Laboratory data

[experimental] NaBr (Fm-3m, from the absorption and Stokes shift): Eu2+ emission energy = 2.89 eV
[experimental] KBr (Fm-3m, as the absorption less the Stokes shift): Eu2+ emission energy = 2.92 eV